Consider SnZr0.58Ti0.42Se3, which has a bandgap of approximately 0.78 eV.

K₂Ag₂SnS₄'s bandgap is 2.66 eV.